Band-gap energy
- CeOs4P12: 0.3 eV
- CeCd3P3: 0.75 eV
- Rh2P: 0 eV
- ScV0.4P0.6O4: 3.61 eV
- ZnGeP2: 2.2 eV
- As0.19P0.81: 0.2 eV
- Cd2P2Se6: 2.28 eV
- MgGeP2: 2.0 eV
- CdSiP2: 2.2 eV
- RuP4: 0.38 eV